The valence and conduction bands of Li2BaSnS4 are separated by 3.07 eV. For LiRh, the band gap is zero. Another example is Li2O, with a band gap of around 8.0 eV. Consider Li2RuO3, which has a band gap of 0.11 eV. Li2ZrTeO6 has a 4.06 eV band gap. The conduction band of Li2PbGeS4 lies approximately 2.41 eV above its valence band. For Li4GeS4, the band gap is 4.13 eV. How wide is the band gap in Li2W2O7? It's approximately 4.03 eV. Li2MnSnSe4's band gap is about 2.03 eV. Cs2LiYBr6 has a band gap of 5.7 eV.